Table 5. Band gap of some solids
Material	E_g (eV)
chromium aluminum carbide (Cr2AlC)	0
barium monoaluminate	5.8
silver aluminium selenide (AgAlSe2)	2.55
C12A7	7.0
barium aluminum sulfide (BaAl2S4)	4.1
cerium trialuminide (CeAl3)	0
manganese aluminum germanide	0
aluminium telluride (Al2Te3)	2.5
gadolinium orthoaluminate (GdAlO3)	7.08
Zr3Al2	0